Measured properties

[experimental] RbC2N3 (P21/c): unit cell = 16.72 Å³ per atom
[experimental] Al2FeNi (Pm-3m): unit cell = a = 2.89 Å
[experimental] HoN (Fm-3m): unit cell = a = 4.874 Å, 14.47 Å³ per atom
[experimental] Cu2FeGeS4 (I-42m, polycrystal): unit cell = a = 5.336 Å, c = 10.522 Å
[experimental] RbBF4 (Pnma): unit cell = a = 9.108 Å, b = 5.636 Å, c = 7.296 Å, 15.61 Å³ per atom
[experimental] BaFeGaO4 (P63): unit cell = a = 10.838 Å, c = 8.687 Å
[experimental] Y2In (P63/mmc, powder): unit cell = a = 5.36 Å, c = 6.765 Å
[experimental] Li2Ga (Cmcm): unit cell = a = 4.562 Å, b = 9.542 Å, c = 4.364 Å
[experimental] HfGeIr (Pnma, polycrystal, 295 K): unit cell = a = 6.49 Å, b = 4.014 Å, c = 7.52 Å
[experimental] H18PdC6N2Cl2 (C2/m): unit cell = 9.79 Å³ per atom
[experimental] RbVI3 (P63cm): unit cell = a = 13.863 Å, c = 6.807 Å, 37.76 Å³ per atom
[experimental] CeMnSiH (P4/nmm): unit cell = a = 4.077 Å, c = 7.917 Å